Measured properties

formula	value (measured) [GPa]
SiC (F-43m, powder, 1763 K): Pressure at which rocksalt (B1) SiC first formed from zinc blende (B3) SiC on laser heating to about 1760 K; the change is kinetically hindered, so this probably lies above the equilibrium pressure	62.4
Se (R-3m): Transition pressure at which beta-Po-type Se gives way to body-centred cubic Se on compression, with a 1.9% drop in volume	140
MnHO2 (P21/c, powder): Pressure at which monoclinic P21/c manganite was observed to transform to an orthorhombic phase, on compression up to 70 GPa	47
USb (Fm-3m, powder): Pressure at which USb transforms on compression from rocksalt (B1, Fm-3m) to the CsCl type (B2, Pm-3m); positive means rocksalt is the stable phase at ambient pressure	8